Measured properties

V (Im-3m): Solid solubility limit of Hf in bcc vanadium at 1300 C, about 3 wt% Hf (roughly 0.9 at.%; phase diagram accurate to +/- 2 wt%), beyond which HfV2 forms by measurement -> value 3 wt% Hf